For GdPt3Si, the band gap is zero.

The valence and conduction bands of CsZnGdTe3 are separated by 2.12 eV.

Gd2Ti2S2O5 exhibits a band gap of around 1.88 eV.

For Cu3GdS3, E_g = 1.62 eV.

GdMo6Se8 has no band gap: it is a metal.

Gd2CuO4 is a semiconductor. Its band gap is around 1.41 eV.